The accepted value for the bandgap of Na2La2Ti3O10 is 3.5 eV.

La4Ti3O12 has a 3.9 eV bandgap.

Cu3TiO4 is known to have a bandgap of 2.15 eV.

The bandgap is 3.7 eV in MgTiO3, against 3.08 eV in Ti0.99Cu0.01O2.

Bi4Ti3O12 is a wide-gap material. Its bandgap is around 3.1 eV.

TiBe2 is metallic, so its bandgap is 0 eV.

Ti is a metallic conductor, and has no bandgap.

Ti3GaO is a metal, with no bandgap.

Bi6Fe2Ti3O18 has a bandgap of 2.5 eV.